BiOBr is characterized by a gap of 2.75 eV.

Pr2O3 has a wider gap (3.8 eV) than BiOBr0.375I0.625 (1.76 eV).

Ba2In2O5 is a semiconductor with a gap of around 2.94 eV.

The gap of ScV0.2P0.8O4 is 4.18 eV.

ZrV2O7 is a semiconductor with a gap of 2.05 eV.